| Crystal | $E_g$ (eV) |
|---|---|
| thallium pentasulfide (Tl₂S₅) | 1.5 |
| TlPb2Br0.5I4.5 | 2.39 |